Reported measurements

CrGeTe3 (R-3, film, 2 layers): Ferromagnetic Curie temperature of a two-layer sheet (approximate), against about 65 K in the bulk | experimental | value 35 K
Mn3Sn (P63/mmc, polycrystal): Approximate temperature of the pressure-induced transition from triangular antiferromagnetic order (above) to helical antiferromagnetic order (below) in Mn3.05Sn0.95 under 0.72 GPa hydrostatic pressure, seen as a small step in magnetization; this sample has no such transition at ambient pressure | experimental | value 150 K
Al(FeB)2 (Cmmm, polycrystal): Ferromagnetic Curie temperature of AlFe2B2 made with 0.1 Ge per formula in the melt (nominal Al1.2Fe1.9Ge0.1B2), up from 277 K without Ge. The Ge in the AlFe2B2 grains was below the EDS detection limit, so the amount dissolved and its site are unknown | experimental | value 297 K
CeIn5Rh (P4/mmm): Néel temperature of the incommensurate helical antiferromagnetic order with 5% of Rh replaced by Co (3.8 K undoped) | experimental | value 3.8 K
CeB6 (Pm-3m): Temperature below which the paramagnet enters phase IV (multipolar order, proposed to be octupolar, with no magnetic dipole order) at low field in Ce0.75La0.25B6, with 25% of Ce replaced by La | experimental | value 1.6 K
VPbO3 (P4mm, powder): In-plane V-V exchange J/kB of PbVO3 (positive is antiferromagnetic), from fitting the measured susceptibility with the nearest-neighbour-only spin-1/2 Heisenberg square lattice (g fixed at 2) | experimental | value 190 K
Cr2CuSe4 (Fd-3m, nanostructure): Curie temperature (ferromagnetic order) of CuCr2Se4 nanoparticles with 40% of the Cu replaced by Fe, down from 385 K for undoped particles made the same way | experimental | value 300 K
BaTiO3 (P4mm): Ferroelectric Curie temperature (tetragonal to cubic) of BaTiO3 with 35% of Ba replaced by Sr | experimental | value 294 K
GeRu (P213): Magnetic ordering temperature (ferromagnetic or helimagnetic order) of RuGe with 2% of the Ru replaced by Co; undoped RuGe is diamagnetic and does not order | experimental | value 5 K
Mn3Sn (P63/mmc, powder): Néel temperature: paramagnetic above, non-collinear inverse triangular (120°) antiferromagnetic order of the Mn spins below | experimental | value 430 K
MnSnPt (F-43m, polycrystal): Ferromagnetic Curie temperature of undoped MnPtSn, the x = 0 member of the series MnPt1-xIrxSn | experimental | value 326 K
AlNi (Pm-3m): Néel temperature (antiferromagnetic order, coexisting with a ferromagnetic component) of B2 NiAl with 20% of the Al replaced by Mn, NiAl0.8Mn0.2 | experimental | value 80 K
CrCl3 (P3212, film, 5 layers): Néel temperature (approximate) of a five-layer CrCl3 sheet: in-plane ferromagnetic layers coupled antiferromagnetically | experimental | value 18 K
MoP (P-6m2): Superconducting transition temperature (onset, zero resistance reached, run 2) at 95 GPa, after rising monotonically with pressure. Not strictly hydrostatic; the WC-type structure was checked by diffraction only to 60.6 GPa, but the resistance shows no anomaly above that | experimental | value 3.7 K
FeSe (Cmme): Temperature of the joint first-order transition into the orthorhombic, stripe antiferromagnetic state at 3.1 GPa | experimental | value 35 K
Al2CuO4 (Fd-3m, powder): Spin-glass transition temperature (zero-frequency limit of the ac susceptibility peak) with 60% of the Al in CuAl2O4 replaced by Ga, up from 1.82 K with none | experimental | value 2.46 K
NbSe2 (P63/mmc, nanostructure, 1 layer): Superconducting transition temperature of a single (0001) layer (lowered from 7.2 K in the bulk crystal) | experimental | value 3.1 K
CoS2 (Pa-3): Ferromagnetic Curie temperature of undoped CoS2, the zero-Se reference for Co(S1-xSex)2 | experimental | value 122 K
Rh (Fm-3m, polycrystal): Curie temperature (ferromagnetic order) of the fcc Rh-Ni solid solution in which 68% of the Rh atoms are replaced by Ni (Rh0.32Ni0.68) | experimental | value 96 K
EuO (Fm-3m): Ferromagnetic Curie temperature of Eu1-xBaxO with x = 0.063 of the Eu replaced by Ba (pure EuO: 69 K) | experimental | value 65.2 K
Zn(CrS2)2 (Fd-3m, powder): Curie-Weiss temperature of ZnCr2S4 from the susceptibility above 100 K (positive means net ferromagnetic exchange); its small size shows that ferromagnetic and antiferromagnetic Cr-Cr exchange nearly cancel | experimental | value 8 K
Mn(SbSe2)2 (C2/m): Néel temperature (approximate) below which the Mn spins of MnSb2Se4 order antiferromagnetically, from DC susceptibility; the AC susceptibility also suggests spin-glass-like behaviour | experimental | value 20 K
NiO (R-3m, powder): Néel temperature (antiferromagnetic order) of Ni-deficient NiO with about 2.5% excess oxygen, which the authors assign to Ni vacancies. It is 15 K lower than the 525 K of their stoichiometric powder. The oxygen excess is the titration value given in a later chapter on the same samples; crystallite size also differs between the two | experimental | value 510 K
KTaO3 (Pm-3m): Temperature of the first-order ferroelectric transition to a polar tetragonal phase in KTaO3 with 7% of K replaced by Li; pure KTaO3 stays paraelectric | experimental | value 90 K
Fe3GeTe2 (P63/mmc, film, 1 layer): Ferromagnetic Curie temperature of a one-layer Fe3GeTe2 sheet (out-of-plane easy axis), lowered from about 220 K in the bulk | experimental | value 130 K
Zr2Co (I4/mcm, polycrystal): Bulk superconducting transition temperature of Zr2Co with 41.7% of the Co replaced by Ni (5.9 K without Ni) | experimental | value 4.1 K
TbAl2 (Fd-3m, polycrystal): Temperature of the peak in magnetic entropy change (field changes up to 2 T), which the authors identify with the magnetic transition from coherent spin glass to paramagnet, in Tb0.35Y0.65Al2 (65% of the Tb replaced by Y); it falls as Y is added | experimental | value 16 K
CrGeTe3 (R-3, film): Highest ferromagnetic Curie temperature (approximate) of flakes under in-plane tensile strain from a sputtered overlayer, up from about 60 K unstrained; in one specimen the in-plane lattice period was 0.194 nm in the stretched layers against 0.189 nm deeper down | experimental | value 120 K
La2Fe2S2O3 (I4/mmm, powder): Néel temperature, below which the Fe moments have long-range antiferromagnetic order with k = (1/2,0,1/2) and a 2D-Ising-like onset | experimental | value 107.2 K
Cr2CdSe4 (Fd-3m, polycrystal): Ferromagnetic Curie temperature of CdCr2Se4 with 5% of the Cd replaced by In (Cd0.95In0.05Cr2Se4), lowered from 130 K in the undoped compound | experimental | value 123 K
CeSb (Fm-3m, film): Antiferromagnetic ordering (Néel) temperature of CeSb films grown on sapphire, read from the drop in resistivity; the author finds it unchanged from single crystals (quoted as 16 K). The films were typically 10-60 nm thick, and no thickness is given for this value | experimental | value 17 K
NiO (R-3m, powder): Néel temperature (antiferromagnetic order) of Ni-deficient NiO with about 1.1% excess oxygen, which the authors assign to Ni vacancies. It is 6 K lower than the 525 K of their stoichiometric powder. The oxygen excess is the titration value given in a later chapter on the same samples; crystallite size also differs between the two | experimental | value 519 K